Table 4. Gap of some solids
Material	Eg (eV)
Sr₂Nb₂O₇	3.9
Sr3.00N0.97O0.050Bi1.060	0.89
SrCl₂	7.5
Ba0.35Sr0.65Si2	1.15